How wide is the band gap in SnS1.76Se0.24? It's around 1.95 eV. For CsSmGeSe4, the band gap is around 2.2 eV. The band gap in InCuSeS amounts to 1.2 eV. Mg(ScSe2)2 is a semiconductor with a band gap of about 2.3 eV. K2HgSnSe4 is characterized by a band gap of approximately 2.01 eV. The band gap of K2Zn3Se4 is 3.0 eV. For Cs2MnP2Se6, the band gap is 2.19 eV. For GaSe0.7Te0.3, the band gap is about 1.79 eV. Take the band gap of Bi2Se3 to be 0.27 eV. The band gap in CuBi(PSe3)2 amounts to around 1.2 eV.